The band gap of YbCu2Ge2 is 0 eV, as it is metallic.

The accepted value for the band gap of Y3Fe5O12 is 2.8 eV.

The band gap in Sr2YNbO6 amounts to 3.9 eV.

Ge10Ir4Y5 is a metal, with no band gap.